Hg3AsS4Br (E_g = 2.43 eV) is a semiconductor. CsSn0.28Ge0.72Br3 possesses a bandgap of around 2.3 eV. What is the bandgap of CsPbBr1.2Cl1.8? It is 2.65 eV. SnBr2 and RbPb2Br5 have bandgaps of 3.4 and 3.51 eV, respectively. CuTe2Br has a bandgap of 1.2 eV.